| Crystal | Band gap (eV) |
|---|---|
| ZnSnAs2 | 0.7 |
| UIr2Zn20 | 0 |
| ZnS | 3.67 |
| ZnBaOS | 3.9 |
| Sr(ZnSb)2 | 0.27 |
| Na2ZnSn2S6 | 2.71 |
| Cd0.37Zn0.63Se | 2.23 |
| MgZn3Te4 | 2.4 |
| ZnBi12O20 | 2.69 |
| BiZn2VO6 | 2.4 |